| formula | unit cell, experimental |
|---|---|
| LaAl3Au (I4mm, 295 K) | c = 10.845 Å |
| CrH12C4N2O4 (P21/c, 293 K) | 8.73 Å³ per atom |
| Sr0.885Yb0.1Er0.015F2.115 (Fm-3m, doped, fluorite) | a = 5.709 Å |
| NiH4I2O8 (Pbca) | a = 6.583 Å, b = 9.15 Å, c = 12.209 Å, 12.26 Å³ per atom |
| U2Ti3Si4 (P21/c) | 17.27 Å³ per atom |
| AlBW (Cmcm, 293 K) | a = 3.202 Å, b = 13.906 Å, c = 3.102 Å |
| Al2SiO5 (P-1) | 9.17 Å³ per atom |
| Cd7P10 (Fdd2) | a = 23 Å, b = 27.5 Å, c = 4.62 Å, 21.49 Å³ per atom |